CuGaSe0.75Te1.25 has a 1.44 eV bandgap.

Pb0.94Sn0.06Se0.94Te0.06 has a 0.16 eV bandgap.

Pb0.94Ge0.06Se is a narrow-gap material. Its bandgap is around 0.28 eV.

SbSeBr's bandgap is 1.84 eV.

Cu3NbS3.2Se0.8 (Eg = 2.43 eV) is a semiconductor.

CuAlGeSe₄ is a semiconductor. Its bandgap is 2.25 eV.